Ytterbium(III) oxide (Yb2O3) possesses a band gap of around 4.9 eV. With a band gap of about 4.84 eV, RbH3(SeO3)2 is a wide-gap material. SrBi2O6 is known to have a band gap of 1.93 eV. Take the band gap of silver(I) molybdate (Ag2MoO4) to be 3.38 eV. The band gap in InGaZn9O12 amounts to about 3.02 eV. Going from SrGe2O3S2 to Cd3Se3O10, the band gap rises from 3.73 eV to 4.39 eV. How wide is the band gap in tin monoxide (SnO)? It's about 0.7 eV. CH4N2O possesses a band gap of around 6.18 eV. What is the band gap of ScNb(PbO3)2? It is 3.2 eV.